{"formula": "TaPbSe2 (P-6m2, calorimetric)", "source": "measured", "Debye temperature [K]": 144}
{"formula": "Am (P63/mmc)", "source": "measured", "Debye temperature [K]": 121}
{"formula": "KMnCuTe2 (I4/mmm, calorimetric)", "source": "measured", "Debye temperature [K]": 182}
{"formula": "Rb (Im-3m)", "source": "measured", "Debye temperature [K]": 56}
{"formula": "HfCoSb (F-43m, elastic)", "source": "measured", "Debye temperature [K]": 341}
{"formula": "PuPt2In7 (I4/mmm, from a fit between 7 and 13 K, from the heat capacity, on a single crystal)", "source": "measured", "Debye temperature [K]": 174}
{"formula": "LuV6Sn6 (P6/mmm, calorimetric)", "source": "measured", "Debye temperature [K]": 400}
{"formula": "Sm2Zr2O7 (Fd-3m, elastic)", "source": "measured", "Debye temperature [K]": 513.3}
{"formula": "CaRuO3 (Cmcm, polycrystal, calorimetric)", "source": "measured", "Debye temperature [K]": 607}
{"formula": "TaNb (Im-3m, calorimetric)", "source": "measured", "Debye temperature [K]": 260}
{"formula": "Hf2Te2P (R-3m, calorimetric)", "source": "measured", "Debye temperature [K]": 239}
{"formula": "RbOs2O6 (Fd-3m, powder, beta-pyrochlore, calorimetric, 1 K)", "source": "measured", "Debye temperature [K]": 230}
{"formula": "Mo3Si (Pm-3n, polycrystal, calorimetric)", "source": "measured", "Debye temperature [K]": 560}
{"formula": "CuRh2Se4 (Fd-3m, ceramic, cubic spinel, calorimetric)", "source": "measured", "Debye temperature [K]": 202}
{"formula": "HgTe (F-43m, elastic)", "source": "measured", "Debye temperature [K]": 141}
{"formula": "SrGa0.1Al0.9Ge (P6/mmm, calorimetric)", "source": "measured", "Debye temperature [K]": 265}
{"formula": "Fe (Im-3m)", "source": "measured", "Debye temperature [K]": 470}
{"formula": "Sb2Se3 (Pnma, calorimetric)", "source": "measured", "Debye temperature [K]": 177.1}
{"formula": "TaV2 (Im-3m, elastic)", "source": "measured", "Debye temperature [K]": 315}
{"formula": "La2AlNi9 (P6/mmm, elastic, 3 K)", "source": "measured", "Debye temperature [K]": 370}
{"formula": "SiO2 (C2/c, elastic)", "source": "measured", "Debye temperature [K]": 666}
{"formula": "SrSnP (P4/nmm, tetragonal CaGaN type, calorimetric)", "source": "measured", "Debye temperature [K]": 246}
{"formula": "LuPO4 (I41/amd, as a Hill average, from the elastic constants)", "source": "measured", "Debye temperature [K]": 495}
{"formula": "SrF2 (Fm-3m, elastic)", "source": "measured", "Debye temperature [K]": 380}